Table 2. Bandgap of some solids
Material	$E_g$ (eV)
CaS	4.4
KInSn2S6	2.17
MoWS4	1.4
WS2	1.35
HfS2	1.96
Ag3SI (β)	1.11
Eu3S4	1.7
Pb5Sb4S11	1.32
Ag7PbP3S12	2.09
Li4SnS4	3.54